Some typical values of the energy gap are 0.33 eV for Te, 1.08 eV for PbIn6Te10, 4.06 eV for Li2ZrTeO6 and 2.36 eV for ZnS0.5Te0.5.